Consider LiCu3TiSe4, which has a band gap of 1.86 eV. Ti3Al has a band gap of 0 eV. It is a metal.